Laboratory data

Sn (Fd-3m): Unit-cell volume (two atoms) of tin in the hcp structure (P6_3/mmc) at 158 GPa and room temperature, not at zero pressure; the hcp phase forms from high-pressure bcc tin and coexists with it (uncertainty 0.09 A^3) | lab-measured | value 27.77 A^3 per two-atom cell